formula & method & unit cell \\
\hline
AgC6F5 (Cmcm, 173 K) & experiment & a = 9.87 Å, b = 11.4 Å, c = 5.612 Å, 13.15 Å³ per atom \\